Table 8. Gap of some solids
Material	E_g (eV)
Ca3GeO	0.8
PbVO2(SeO3)F	2.69